Rh3Th7 is a metal, with no energy gap.

The energy gap of Zr4Rh2O is 0 eV, as it is metallic.

CuRhO2 is known to have an energy gap of approximately 1.9 eV.

Hf5Re24 is a metal (E_g = 0 eV).

ReSeS possesses an energy gap of approximately 1.39 eV.

MoRe is a metal (E_g = 0 eV).